| Compound | Band-gap energy (eV) |
|---|---|
| AlAu₄ | 0 |
| CuAlCl₄ | 4.39 |
| Ga0.25Al0.75As | 2.0 |
| Cu₉Al₄ | 0 |
| ZrAl₃ | 0 |
| BaAlGe | 0 |
| AlRu | 0 |
| UAl₃ | 0 |
| AlGe₂ | 0 |
| Al₂NpPd₅ | 0 |